Values from experiment

In the laboratory, LaOBr (P4/nmm, nanostructure, tetragonal layered, along c, 300 K) shows a static permittivity of 9.
According to lab measurements, SrBi2Nb2O9 (Cmc21, ceramic, orthorhombic Aurivillius (m = 2), 300 K) has a static permittivity of 160.
In the laboratory, PbSe (Fm-3m) shows a static permittivity of 210.
In the laboratory, AgBr (Fm-3m, 295 K) shows a static permittivity of 12.5.
According to lab measurements, Ba2ZnGe2O7 (P-421m, polycrystal) has a static permittivity of 9.
According to lab measurements, Mg1.80Fe0.22SiO4 (Pnma, along b) has a static permittivity of 7.03.
In the laboratory, NiWO4 (P2/c, powder) shows a static permittivity of 12.4.
In the laboratory, Ca4PrB3O10 (Cm, along a) shows a static permittivity of 9.8.